Cs₂SnP₂Se₆ is known to have a band gap of 2.06 eV. With a band gap of 1.92 eV, Ba2As2S4.8Se0.2 is a semiconductor.